Band gap
- Al0.8Ga0.2Sb: 1.49 eV
- V3Sb: 0 eV
- Sm4GaSbS9: 2.23 eV
- La3Sb4Au3: 0.15 eV